Table 5. Band gap of some solids
Material	E_g (eV)
CeMg2Cu9	0
Cu0.88Ag0.1InTe2	0.96
CuInS0.8Se1.2	1.09
CuTe2Br	1.2